| Crystal | Forbidden gap (eV) |
|---|---|
| YOs4P12 | 0 |
| La0.75Y0.25 | 0 |
| YPd3 | 0 |
| Y2Mo4O15 | 3.5 |
| Y2SiO5 | 6.69 |
| Y5Si3 | 0 |